KCu3S2 possesses a bandgap of around 1.46 eV. Ta3PbS6 is a metal ($E_g$ = 0 eV). How wide is the bandgap in CuSCN? It's around 3.5 eV. The bandgap in Cu2HgGeS4 amounts to 1.6 eV. CuCr2S4 has a bandgap of 0 eV. It is a metal. For Na6Pb3(PS4)4, $E_g$ = 2.7 eV.